Energy gap
- HgEuSnS4: 2.14 eV
- SnSe0.7Te0.3: 0.64 eV